The valence and conduction bands of germanium diarsenide (GeAs2) are separated by 1.06 eV. BaZn2As2 possesses a bandgap of 0.23 eV. Ga0.832In0.168As0.134Sb0.866 has a bandgap of approximately 0.56 eV. How wide is the bandgap in arsenic (As)? It's approximately 0.3 eV. For RhAsSb, Eg = 0.4 eV. AgCdAsS3's bandgap is 2.2 eV. Chromium monoarsenide has a bandgap of 0 eV. It is a metal. NaAsSe2 exhibits a bandgap of 1.87 eV. With a bandgap of around 2.0 eV, silver thioarsenite is a semiconductor. With a bandgap of 1.2 eV, IrSi3As3 is a semiconductor.